Cs2SnCl2.57Br3.43 is known to have a bandgap of 3.51 eV.

The bandgap of Cs₂HgSn₃S₈ is 2.72 eV.

CsTaGeS₅ and Cs₃AuP₂Se₈ have bandgaps of 1.99 and 2.24 eV, respectively.

Eg(Cs2SnCl4.86Br1.14) = 4.03 eV.

For caesium auride (CsAu), the bandgap is around 2.5 eV.

With a bandgap of 1.2 eV, CsHfCuSe₃ is a semiconductor.

Consider caesium bismuthide (Cs₃Bi), which has a bandgap of 0.5 eV.

Cs2Sn0.25Ti0.75Br6 is characterized by a bandgap of 1.81 eV.

The bandgap in Cs₂Sn₂IBr₅ amounts to 1.71 eV.